Laboratory data

## InGa2N3 (P63mc, 300 nm, 1.7e+19 carriers per cm³, along c, Hall, 295 K)
Measured results
electron mobility: 65 cm²/(V s)

## (CH(NH2)2)2SnI6 (Fm-3m, polycrystal, 7e+13 carriers per cm³, Hall, 300 K)
Measured results
electron mobility: 0.36 cm²/(V s)

## Zn2SnO4 (Fd-3m, Hall, 295 K)
Measured results
electron mobility: 88.5 cm²/(V s)

## Al0.7Ga0.3N (P63mc, 6.2e+17 carriers per cm³, Hall, 295 K)
Measured results
electron mobility: 21 cm²/(V s)

## Mg3Sb1.5Bi0.49Te0.01 (P-3m1, Hall, 295 K)
Measured results
electron mobility: 134.8 cm²/(V s)

## Ti0.974Ni1.025Sn (F-43m, 88% dense, 1.1e+20 carriers per cm³, Hall, 300 K)
Measured results
electron mobility: 18 cm²/(V s)

## VFe1.05Sb (F-43m, 1e+20 carriers per cm³, Hall, 300 K)
Measured results
electron mobility: 54 cm²/(V s)

## SnS (Pnma, 3e+17 carriers per cm³, Hall, 300 K)
Measured results
electron mobility: 252 cm²/(V s)

## PbBi4Te7 (P-3m1, 8.7e+20 carriers per cm³, in the basal plane, Hall, 300 K)
Measured results
electron mobility: 28 cm²/(V s)

## BaSnO3 (Pm-3m, 3e+18 carriers per cm³, Hall, 300 K)
Measured results
electron mobility: 180 cm²/(V s)

## PbO (Pbcm, Hall, 300 K)
Measured results
electron mobility: 50 cm²/(V s)

## Cd3P2 (P42/nmc, Hall, 300 K)
Measured results
electron mobility: 1500 cm²/(V s)

## In2O3 (Ia-3, 295 K)
Measured results
electron mobility: 160 cm²/(V s)

## CoSbS (Pbca, polycrystal, 98% dense, 3.1e+17 carriers per cm³, Hall, 295 K)
Measured results
electron mobility: 4.04 cm²/(V s)

## CoSb3Te0.004 (Im-3, 4.9e+18 carriers per cm³, Hall, 295 K)
Measured results
electron mobility: 108.8 cm²/(V s)

## BiTeBr (P3m1, 1.4e+19 carriers per cm³, in the basal plane, Hall, 300 K)
Measured results
electron mobility: 310 cm²/(V s)

## Bi2TeO2 (I4/mmm, polycrystal, 295 K)
Measured results
electron mobility: 47 cm²/(V s)

## Sr0.97La0.03SnO3 (Pnma, film, 3.3e+20 carriers per cm³, Hall, 295 K)
Measured results
electron mobility: 55.8 cm²/(V s)

## InSb (F-43m, 300 K)
Measured results
electron mobility: 77000 cm²/(V s)

## CdO (Fm-3m, film, 17 nm, Hall, 300 K)
Measured results
electron mobility: 235 cm²/(V s)

## GeBi2Te4 (R-3m, 2.9e+20 carriers per cm³, Hall, 300 K)
Measured results
electron mobility: 10 cm²/(V s)

## BP (F-43m, film, 4e+18 carriers per cm³, 295 K)
Measured results
electron mobility: 140 cm²/(V s)

## Cu0.2Ag0.8In5S8 (Fd-3m, 2e+17 carriers per cm³, Hall, 300 K)
Measured results
electron mobility: 150 cm²/(V s)

## Cu3N (Pm-3m, film, 2e+16 carriers per cm³, Hall, 295 K)
Measured results
electron mobility: 32 cm²/(V s)

## NaSbS2 (C2/c, film, Hall, 295 K)
Measured results
electron mobility: 22 cm²/(V s)

## YbB12 (Fm-3m, Hall, 300 K)
Measured results
electron mobility: 3 cm²/(V s)

## CuAgSe (Pmmn, polycrystal, 3.1e+18 carriers per cm³, Hall, 300 K)
Measured results
electron mobility: 2204 cm²/(V s)

## ZnGeN2 (P63mc, Hall, 295 K)
Measured results
electron mobility: 17 cm²/(V s)

## Cu0.6Ag0.4In5S8 (Fd-3m, 1e+18 carriers per cm³, Hall, 300 K)
Measured results
electron mobility: 5 cm²/(V s)